La₃Se₄ has no bandgap: it is a metal. For hafnium diselenide (HfSe₂), the bandgap is approximately 1.13 eV. The bandgap in iron diselenide amounts to 0.9 eV. Bismuth selenide bromide (BiSeBr) is a semiconductor whose bandgap is approximately 1.5 eV. The bandgap in Sr₂Sb₂Se₃O₂ amounts to 1.72 eV. Thallium selenoiodide (Tl₆SeI₄) exhibits a bandgap of 1.86 eV. The bandgap of BaHgSe₂ is approximately 1.56 eV. Consider KBiSe₂ (alloy), which has a bandgap of approximately 0.84 eV. Pd₁₇Se₁₅ has a bandgap of 0 eV. It is a metal. Zn0.12Mn0.88Ga2Se4 is a semiconductor with a bandgap of 2.65 eV.